LaRu₃Si₂ has a band gap of 0 eV. It is a metal.

Pb2Ru2O6.5 is a metal, with no band gap.

What is the band gap of BiRu? It has none, as it is a metal.

RuS1.90 is a semiconductor with a band gap of 1.25 eV.

RuS1.96 has a band gap of 1.38 eV.

For RuSi, the band gap is 0.26 eV.